Values from experiment

NaV2O5 (Pmmn, along c, 300 K) | measured | electronic permittivity 3.9
Cr2O3 (R-3c, along c) | measured | electronic permittivity 6
Bi4Ge3O12 (I-43d, cubic eulytite, 300 K) | measured | electronic permittivity 4.3
CsI (Pm-3m) | measured | electronic permittivity 3